CoSn3 has a band gap of 0 eV. It is a metal. For YbGa5Co, the band gap is zero. Cobalt(II) titanate has a 2.25 eV band gap. Cobalt diarsenide is a narrow-gap material whose band gap is about 0.35 eV.